The conduction band of HfS1.66Se0.34 lies 1.73 eV above its valence band.

Another example is Ce3I(SiS4)2, with a gap of 2.92 eV.

Zn4In2S7's gap is about 2.79 eV.

How wide is the gap in copper(I) thiocyanate? It's around 3.5 eV.

K2Na2Sn3S8 is a semiconductor. Its gap is 2.38 eV.

SnS1.4Se0.6 is known to have a gap of approximately 1.65 eV.